Ge0.825Sn0.175 possesses a band gap of 0.38 eV. Li2CdSnS4 is a wide-gap material. Its band gap is 3.26 eV. Take the band gap of SnB2O3F2 to be around 5.1 eV. What is the band gap of Ti6Sn5? It has none, as it is a metal. For KInSnS4, $E_g$ = 2.3 eV. It takes around 1.98 eV to lift an electron across the band gap of Cu2ZnSn0.3Ge0.7S4. It takes 0.7 eV to lift an electron across the band gap of ZnSnAs2. Cu2Sn3S7 is a semiconductor. Its band gap is 0.93 eV. CdSnSCl2 has a 2.87 eV band gap. SbSn is a metal ($E_g$ = 0 eV).